Gap
- potassium calcium niobate (KCa₂Nb₃O₁₀): 3.5 eV
- K₂ZnSe₂: 3.4 eV